Rb2Cr3As3 has a band gap of 0 eV. It is a metal.

CrBe12 is a metal, with no band gap.

La2CrO6 is a semiconductor whose band gap is 2.39 eV.

IrCr3 is a metal ($E_g$ = 0 eV).